Consider barium monoselenide (BaSe), which has a band gap of 3.7 eV.

What is the band gap of lithium barium fluoride (LiBaF3)? It is approximately 9.8 eV.

BaNbO(IO3)5 possesses a band gap of 3.64 eV.

The valence and conduction bands of Li2BaSnS4 are separated by approximately 3.07 eV.

Eg(BaHgSe2) = 1.56 eV.

Eg(Ba3LaNb3O12) = 4.07 eV.